LaAlGe is a metallic conductor, and has no band gap.

La2SnSe5 (Eg = 1.65 eV) is a semiconductor.

The conduction band of CsLa2Ti2NbO10 lies 3.85 eV above its valence band.

LaAl3Au has a band gap of 0 eV. It is a metal.